Laboratory data

According to lab measurements, Co1.6Al1.4O4 (Fd-3m) has a unit cell of a = 8.1 Å.

According to lab measurements, BaCu1.14In0.86P2 (I4/mmm, 173 K) has a unit cell of a = 4.08 Å, c = 13.45 Å.

According to lab measurements, Sr3.5Ba3.5Co6O18 (P-3c1) has a unit cell of a = 9.7 Å, c = 30.2 Å.

According to lab measurements, Tb3Te2Li3O12 (Ia-3d, powder, 295 K) has a unit cell of a = 12.35 Å.

According to lab measurements, SmV2IO9 (Pbcm, 100 K) has a unit cell of a = 6.94 Å, b = 14.3 Å, c = 7.19 Å, 13.7 Å³ per atom.

According to lab measurements, Tb2Te4O11 (C2/c) has a unit cell of 14.5 Å³ per atom.

According to lab measurements, Na0.8K0.2MgF3 (Pnma, 293 K) has a unit cell of a = 5.51 Å, b = 7.76 Å, c = 5.45 Å.

According to lab measurements, Ca2Pb (Pnma) has a unit cell of a = 8.07 Å, b = 5.1 Å, c = 9.65 Å.

According to lab measurements, MgH14SO11 (P212121) has a unit cell of a = 6.86 Å, b = 11.87 Å, c = 12 Å, 9.0 Å³ per atom.

In the laboratory, CrCoO4 (Cmcm) shows a unit cell of a = 5.52 Å, b = 8.31 Å, c = 6.23 Å, 11.9 Å³ per atom.

In the laboratory, CdCu2GeSe3.72S0.28 (I-42m) shows a unit cell of a = 5.74 Å, c = 11.03 Å.

In the laboratory, MnP (Pnma, 298 K) shows a unit cell of a = 5.25 Å, b = 3.17 Å, c = 5.91 Å.

In the laboratory, Sr2ScFeO5 (Ima2, powder, 295 K) shows a unit cell of a = 15.28 Å, b = 5.9 Å, c = 5.72 Å.

In the laboratory, AgInTe2 (I-42d, powder, chalcopyrite) shows a unit cell of a = 6.46 Å, c = 12.65 Å.

According to lab measurements, Cs3Mo2Br9 (P63/mmc) has a unit cell of a = 7.65 Å, c = 18.34 Å, 33.2 Å³ per atom.

According to lab measurements, NiP4H18C2N2O15 (P-1) has a unit cell of 8.6 Å³ per atom.